The valence and conduction bands of Sr0.97La0.03TiO3 are separated by approximately 3.12 eV.

Li₂La₂Ti₃O₁₀ is a wide-gap material. Its bandgap is approximately 3.64 eV.

For La₄InSbS₉, the bandgap is 2.07 eV.

What is the bandgap of Rh₃La₇? It has none, as it is a metal.